With an energy gap of 1.3 eV, cesium platinum iodide is a semiconductor.

For CsAgSe₄, $E_g$ = 1.63 eV.

Cs2SnI5.28Cl0.72 is characterized by an energy gap of approximately 1.38 eV.

CsPbBrCl₂ has a 2.88 eV energy gap.